YCoC is a metal, with no band gap.

Co(SbO3)2 is a semiconductor whose band gap is 1.82 eV.

U2Co3Si5 is a metallic conductor, and has no band gap.

Another example is Li2Co(WO4)2, with a band gap of around 2.96 eV.

What is the band gap of Co2Nb? It has none, as it is a metal.

ThGa4Co is a metal, with no band gap.